Band gap
- PrNi2B2C: 0 eV
- UNi2: 0 eV
- Ni12P5: 0 eV
- NiTe2: 0 eV
- La2NiGe3: 0 eV
- Ni3S2: 0 eV
- EuNi2P2: 0 eV
- NiSc2: 0 eV
- NpN: 0 eV
- NpRh3: 0 eV